Table 7. Band gap of some solids
Material	Eg (eV)
AgNb0.35Ta0.65O3	3.0
Nb8Cu2O21	1.65
Pb2VO2(SeO3)2Cl	2.41
La3GaS5O	2.3
europium sesquioxide (Eu2O3)	4.3
Zn0.51Ga0.49N0.49O0.51	2.65